Reported measurements

Measurements on GaN (P63mc, 300 K) yield an electron mass of 0.22 m_e.